Measured properties

KAuC2N2 (R-3, powder, at 589 nm, along c) by measurement -> refractive index 1.695
MgO (Fm-3m, film) by measurement -> refractive index 1.73
Tl3AsSe3 (R3m, at 5260 nm, along c) by measurement -> refractive index 3.141
RbZnF3 (Pm-3m, powder, at 589 nm) by measurement -> refractive index 1.508
BN (P63/mmc, at 1000 nm, in the basal plane) by measurement -> refractive index 2.0204
InP (F-43m, at 980 nm, zincblende) by measurement -> refractive index 3.36
CaMg(CO3)2 (R-3, at 589 nm, in the basal plane) by measurement -> refractive index 1.679
Mg2GeO4 (Fd-3m, powder, at 589 nm) by measurement -> refractive index 1.769
Ca0.98Sr0.03Mg0.98Fe0.01P0.98O4.04H0.1F0.93 (C2/c, at 589 nm, greatest principal value) by measurement -> refractive index 1.615
Al0.593Ga0.407N (P63mc, at 632.8 nm, wurtzite (hexagonal), in the basal plane) by measurement -> refractive index 2.193
Li2WO4 (R-3, powder, at 589 nm, in the basal plane) by measurement -> refractive index 1.658
N2H8GeF6 (P-3m1, powder, at 589 nm, along c) by measurement -> refractive index 1.41